Some typical values of the gap are 0 eV for CeCoGe2, 1.95 eV for Cu1.92Zn0.98Ge0.18Si0.85Se4, 0 eV for LiPd2Ge, 2.41 eV for Cu0.59Ga0.575Ge0.42S2, 2.7 eV for SrGeO3 (Pm-3m) and 0 eV for Ge5Ir3Y2.